LaPd2Si2 is a metal (E_g = 0 eV). The band gap of UNi2Si2 is 0 eV, as it is metallic.